Experimental results

By experiment, one obtains for TiSi2 (Fddd, at room temperature, from the elastic constants, on a single crystal) a transverse speed of sound of 5.34 km/s.